The accepted value for the band gap of lanthanum iodide is 3.3 eV.

For lanthanum diiodide, the band gap is zero.

For La4Bi3, the band gap is zero.

Ba2La2Zn(WO6)2 is a wide-gap material whose band gap is 3.75 eV.

The band gap of LaPd3 is 0 eV, as it is metallic.

The conduction band of LiLaMgWO6 lies 3.7 eV above its valence band.

LaOs4As12 is a metallic conductor, and has no band gap.

LaPt is a metallic conductor, and has no band gap.

The band gap of La3Pt4 is 0 eV, as it is metallic.

Lanthanum trihydride (LaH3) is known to have a band gap of around 1.87 eV.